Experimental results

compound & method & value [K] \\
\hline
FeRh (Pm-3m, film, 9.2 nm, (001) face): Temperature of the first-order transition between the ferromagnetic (above) and antiferromagnetic (below) phases in a 9.2 nm uncapped (001) FeRh film on MgO, on cooling in 0.1 T (bulk is about 370 K) & experiment & 359 \\